C2H6O6 (P21/c, powder): Pressure slope dν/dP of the infrared mode at 1621 cm-1 (C-O and C=O stretching mixed with O-H bending) in α-oxalic acid dihydrate, from ambient pressure to 2 GPa (phase I); positive means stiffening under compression | measured | value 5.6 cm-1/GPa
BP (F-43m, zinc blende, 300 K): TO at Gamma, d(omega)/dP at zero pressure | measured | value 5.77 cm-1/GPa
YVO4 (I41/amd): Pressure coefficient dω/dP of the B1g Raman mode at 156.8 cm-1 in zircon-type YVO4 under hydrostatic pressure (positive: stiffens on compression) | measured | value 1.33 cm-1/GPa
LiNbO3 (R3c, ferroelectric): E(TO1), uniaxial compression along x, Z(YY)Z geometry; positive = hardening under compression | measured | value 1.98 cm-1/GPa
ZrSiO4 (I41/a, polycrystal): Hydrostatic pressure slope of the reidite Bg Raman mode at 237.9 cm-1 (ambient), linear fit above 10 GPa at room temperature; positive means stiffening under compression | measured | value 0.36 cm-1/GPa
MgCO3 (R-3c, calcite structure, 300 K): lattice mode at 329 cm-1 | measured | value 4.7 cm-1/GPa
LuMnO3 (P63cm, powder, hexagonal, 298 K): E1 IR mode near 332 cm-1 | measured | value 2.9 cm-1/GPa
HfS2 (P-3m1, 295 K): Linear pressure coefficient of the Raman shoulder assigned to the A2u(LO) mode (321.1 cm-1 at zero pressure) under hydrostatic pressure up to 10 GPa; positive means the mode stiffens | measured | value 3.58 cm-1/GPa
BiTeCl (P63mc, hexagonal layered low-pressure phase): E2 (second), linear coefficient at zero pressure | measured | value 9.3 cm-1/GPa
Al2O3 (R-3c, powder): Pressure slope dω/dP of the Eg Raman mode at 431 cm-1; positive means the frequency rises with pressure | measured | value 2.794 cm-1/GPa
Ni(HO)2 (P-3m1, powder): Slope with pressure, dω/dP, of the low-frequency Raman-active Eg lattice mode of β-Ni(OH)2, from a linear fit to diamond-anvil-cell data (compression on all sides, not biaxial strain); positive means the mode stiffens under compression; uncertainty ±2.44 | measured | value 4.76 cm-1/GPa
ZrSiO4 (I41/a, polycrystal): Hydrostatic pressure slope of the reidite Eg Raman mode at 297.0 cm-1 (ambient), linear fit above 10 GPa at room temperature; positive means stiffening under compression | measured | value 1.52 cm-1/GPa
BaMoO4 (I41/a, powder): Pressure coefficient dω/dP of the highest Raman mode of scheelite BaMoO4, the ν1 (Ag) symmetric MoO4 stretch, under hydrostatic pressure up to about 6 GPa; positive means it stiffens on compression | measured | value 3.66 cm-1/GPa
In2O3 (Ia-3, powder): Initial rise of the strong Ag Raman mode at 131 cm-1 with hydrostatic pressure at room temperature: linear term of a quadratic fit, data to about 30 GPa (quadratic term -0.02 cm-1/GPa^2); positive means stiffening | measured | value 1 cm-1/GPa
La2O3 (P-3m1): Linear pressure coefficient dω/dP of the high-frequency Eg Raman mode (418 cm-1 at zero pressure) of A-type La2O3; positive means the mode stiffens under compression | measured | value 3.23 cm-1/GPa
TiSe2 (P-3m1): Pressure slope of the in-plane Eg Raman mode (139.2 cm-1 at zero pressure) in the low-pressure 1T phase of TiSe2 at room temperature, followed to about 5 GPa; positive means it stiffens under compression | measured | value 1.86 cm-1/GPa
MgCO3 (R-3c, polycrystal, 300 K): Pressure slope of the Raman-active carbonate symmetric stretch (nu1, A1g, 1095 cm-1 at zero pressure) of magnesite under quasi-hydrostatic compression, not biaxial strain, in runs to 34 GPa; positive means the frequency rises with pressure (uncertainty 0.1) | measured | value 2.3 cm-1/GPa
MgTiO3 (R-3): Pressure slope of the Eg Ti-O stretching Raman mode near 641 cm-1; the frequency rises on compression, data to 27 GPa at room temperature | measured | value 4.88 cm-1/GPa
EuCrO3 (Pnma, powder, orthorhombic perovskite, 300 K): Ag(4) octahedral rotation mode | measured | value 1.81 cm-1/GPa
La2Zr2O7 (Fd-3m, powder): Pressure slope of the Raman mode at 394.2 cm-1 (assigned F2g) below about 5 GPa at room temperature; positive means the frequency rises with pressure; uncertainty 0.1 | measured | value 3 cm-1/GPa
CdAl2S4 (I-4): Linear pressure coefficient dω/dP at zero pressure (quadratic fit) of the strongest Raman line, the A mode at 216 cm-1; positive means it stiffens under hydrostatic compression | measured | value 7.54 cm-1/GPa
SiC (P63mc, 4-layer polytype): Shift of the E1(TO) Raman mode (near 797 cm-1) of 4H-SiC per GPa of uniaxial stress along [0001]; tensile stress is positive, so the mode softens in tension and stiffens in compression | measured | value -0.43 cm-1/GPa
ZrSiO4 (I41/a, polycrystal): Hydrostatic pressure slope of the reidite Eg Raman mode at 558.4 cm-1 (ambient), linear fit above 10 GPa at room temperature; positive means stiffening under compression | measured | value 2.32 cm-1/GPa
CsCuCl3 (P6522, powder, distorted hexagonal perovskite): 241 cm-1 mode, low-pressure phase | measured | value 3.7 cm-1/GPa
Al2O3 (R-3c, powder): Pressure slope of the A1g Raman mode at 418.5 cm-1 in corundum; positive means the frequency rises under compression (run to 20 GPa, hydrostatic below 10 GPa) | measured | value 1.703 cm-1/GPa
Sb2Te3 (R-3m, powder, rhombohedral (phase I)): A1g(2), linear coefficient at P=0 | measured | value 2.75 cm-1/GPa
CdAl2S4 (I-4): Linear pressure coefficient dω/dP at zero pressure (quadratic fit) of the E Raman mode at 423 cm-1; positive means it stiffens under hydrostatic compression | measured | value 6.87 cm-1/GPa
Al2O3 (R-3c, powder, corundum): Eg at 430.6 cm-1 | measured | value 2.794 cm-1/GPa
LiNbO3 (R3c, ferroelectric): A1(LO2), uniaxial compression along y, Z(XX)Z geometry; positive = hardening under compression | measured | value 4.58 cm-1/GPa
C4H10N2O4 (P212121): Rise in wavenumber per GPa of hydrostatic pressure of the 118 cm-1 Raman lattice mode of L-asparagine monohydrate (linear fit below 2.1 GPa, a range that spans transitions reported at about 0.1, 0.6 and 1.3 GPa; positive = stiffening) | measured | value 11.8 cm-1/GPa
C4H10N2O4 (P212121): Rise in wavenumber per GPa of hydrostatic pressure of the 1645 cm-1 Raman mode (assigned to C=O stretching) of L-asparagine monohydrate (linear fit below 2.1 GPa, a range that spans transitions reported at about 0.1, 0.6 and 1.3 GPa; positive = stiffening) | measured | value 3.1 cm-1/GPa
CdAl2S4 (I-4): Linear pressure coefficient dω/dP at zero pressure (quadratic fit) of the Raman peak at 374 cm-1 (A and B modes unresolved); positive means it stiffens under hydrostatic compression | measured | value 3.6 cm-1/GPa